Cu2Se's energy gap is about 1.2 eV. PbSe possesses an energy gap of 0.27 eV. How wide is the energy gap in Li0.2Na0.8AsSe2? It's 1.57 eV. HfS0.8Se1.2 has an energy gap of about 1.54 eV.